FeAs has no forbidden gap: it is a metal. The forbidden gap in GaAs0.25Sb0.75 amounts to 0.68 eV. ThAsSe is a metallic conductor, and has no forbidden gap. SbAs is a metal, with no forbidden gap.